Tl₂TeI₆ is a semiconductor. Its band gap is 1.47 eV.

Cs2SnI0.43Cl5.57 is a wide-gap material with a band gap of 3.32 eV.

Cs₃Bi₂I₆Br₃ is a semiconductor whose band gap is about 2.05 eV.

AgI (wurtzite) possesses a band gap of 3.0 eV.